PuPt₂ is metallic, so its band gap is 0 eV.

For plutonium (Pu), the band gap is zero.

ScPt₂ is a metallic conductor, and has no band gap.

For SrPt₂, the band gap is zero.

Tl₂Pt₃ is metallic, so its band gap is 0 eV.

CePt₅ has a band gap of 0 eV. It is a metal.

PtFe is a metallic conductor, and has no band gap.

PtSn is a metallic conductor, and has no band gap.

PtGa₂ is metallic, so its band gap is 0 eV.

For CePtSi, the band gap is zero.